Band gap
- CsPbBr2.4Cl0.6: 2.41 eV
- BaZn(TeO₃)Cl₂: 4.48 eV